The accepted value for the band gap of Cu2CdGeS2.4Se1.6 is around 1.75 eV. For Cu2MgSn3S8, E_g = 1.65 eV. Zinc aluminum sulfide is characterized by a band gap of about 3.42 eV. For Rb2Au2Cd2S4, E_g = 2.81 eV. MgDy2S4 is characterized by a band gap of 2.38 eV. CdGaInS4 is a semiconductor with a band gap of 2.58 eV. How wide is the band gap in KInSn2S6? It's approximately 2.17 eV. Take the band gap of rhenium selenide sulfide to be around 1.39 eV. Take the band gap of Li2SrSnS4 to be 3.1 eV. Ag2PbGeS4 possesses a band gap of 1.68 eV.